Zn0.11Cd0.89Se is known to have a gap of 1.82 eV. Lithium indium diselenide has a gap of around 2.86 eV. Consider Pb4SeBr6, which has a gap of 1.6 eV. The gap in arsenic(III) selenide (As2Se3) amounts to about 2.1 eV. GaNb4Se8 has a gap of 0.12 eV. TaAgSe2O7 is known to have a gap of around 3.55 eV.